The conduction band of CrTaO4 lies 2.82 eV above its valence band.

CeCrB4 is metallic, so its bandgap is 0 eV.

Cr2GaC has a bandgap of 0 eV. It is a metal.

YCrB4's bandgap is about 0.2 eV.